- P (Cmce, few layer, black phosphorus, orthorhombic layered): highest zone-centre phonon (measured) 467.1 cm⁻¹
- Gd(HO)3 (P63/m, nanostructure): highest zone-centre phonon (measured) 3615 cm⁻¹